Experimental results

| composition | value [1e-8 Ohm m], experimental |
|---|---|
| Ca (Fm-3m, 738 K): Resistivity of bcc calcium at 738 K and ambient pressure, just above the thermal fcc-to-bcc transition (about 720 K). The same sample while still fcc gave 13.01e-8 Ohm m at 676 K. It is an absolute value, not a difference; the rise includes 62 K of heating, and the curve has a small downward step near the transition to bcc | 13.53 |